The band gap is 0 eV for tantalum tetratelluride (TaTe₄), 0.7 eV for dithallium tritelluride (Tl₂Te₃), 0.17 eV for Bi(SbTe₂)₃, 3.9 eV for cadmium tellurite (CdTeO₃), 0.5 eV for ZrGeTe₄ and 1.04 eV for copper(I) telluride.